The band gap of Nb0.6Ru0.4 is 0 eV, as it is metallic.

Nb2Ru3 has no band gap: it is a metal.

RuAs2 is known to have a band gap of around 0.8 eV.

The band gap in Mo4Ru2Se8 amounts to about 1.3 eV.

RuS1.96 has a band gap of approximately 1.38 eV.

Ru is a metal (E_g = 0 eV).